Measured properties

formula & method & band gap [eV] \\
\hline
GaSe0.316Te0.684 (P-6m2, nanostructure, hexagonal layered, photoluminescence, 300 K) & experiment & 1.34 \\
Th3As4 (I-43d, experimental value quoted from Schoenes et al. (1983)) & experiment & 0.39 \\
GaAs0.45Sb0.55 (F-43m, photoluminescence peak, 296 K) & experiment & 0.78 \\
Cu2O (Pn-3m, cuprite, optical absorption, 1.2 K) & experiment & 2.17 \\
BiSnSbO6 (Fd-3m, powder, cubic pyrochlore, UV-vis diffuse reflectance) & experiment & 2.83 \\
ZnS (P63mc, 6-layer polytype, film, Tauc plot of absorption from transmittance and reflectance) & experiment & 3.74 \\
GaN (P63mc, wurtzite) & experiment & 3.5 \\
Pb0.81Sn0.19Se (Fm-3m, magneto-optical Landau level spectroscopy, 4.2 K) & experiment & 0.02 \\